Experimental results

compound, source, magnetic order
"FeGe2 (I4/mcm, C16 tetragonal)", experimental, antiferromagnetic
"MgPrSn (Pnma, with canted moments, by neutron diffraction, on a powder)", experimental, ferromagnetic
"TbFe2Zn20 (Fd-3m, cubic CeCr2Al20 type)", experimental, ferromagnetic
"Ba2MnWO6 (Fm-3m, powder, cubic double perovskite, 2 K)", experimental, antiferromagnetic
"BaFe2S3 (Cmcm, powder, orthorhombic ladder structure, 4 K)", experimental, antiferromagnetic
"NdMnO3 (Pnma, orthorhombic perovskite (O'))", experimental, antiferromagnetic
"Sr4Ru3O10 (Cmce, at low temperature)", experimental, ferromagnetic
"YbAgGe (P-62m, hexagonal ZrNiAl-type, 0.1 K)", experimental, antiferromagnetic
"FeNd4OS6 (P63mc, down to 2 K, by magnetisation measurements, on a single crystal)", experimental, none
"MnCuAs (Pnma, of the Mn moments, with nearest Mn neighbours antiparallel, at 6 K, by neutron diffraction, on a single crystal, for Mn)", experimental, antiferromagnetic
"EuCo1.6Ni0.4As2 (I4/mmm, ThCr2Si2-type collapsed tetragonal, 6 K)", experimental, antiferromagnetic
C2Fe5 (C2/c), experimental, ferromagnetic
"SrFe12O19 (P63/mmc, ceramic, M-type hexagonal magnetoplumbite, 300 K)", experimental, ferrimagnetic
"Ti2FeO5 (Cmcm, by magnetisation and heat capacity, on a single crystal, at low temperature)", experimental, antiferromagnetic
CoB (Pnma), experimental, none
"DyCo2Si2 (I4/mmm, of the Dy moments, with ferromagnetic planes stacked antiferromagnetically along c, for Dy)", experimental, antiferromagnetic